Er2Fe3Si5 is a metal (Eg = 0 eV). For MgEr2S4, the band gap is 2.38 eV. ErMo6Se8 is a metallic conductor, and has no band gap. The band gap of ErPd2Sn is 0 eV, as it is metallic.